The valence and conduction bands of Cs3AuP2Se8 are separated by approximately 2.24 eV.

CsNbWO6 is known to have a band gap of 3.5 eV.

What is the band gap of Cs2SnI0.43Cl5.57? It is 3.32 eV.

The band gap in Cs2PtCl6 amounts to about 2.16 eV.

For CsAgTeS3, Eg = 2.4 eV.

Cs2SnI3Br3's band gap is around 1.43 eV.

The conduction band of Cs2MnP2Se6 lies around 2.19 eV above its valence band.

Eg(Cs3Bi0.4Sb1.6Br9) = 2.47 eV.

Eg(CsSnBrCl2) = 2.42 eV.

It takes 2.12 eV to lift an electron across the band gap of CsZnGdTe3.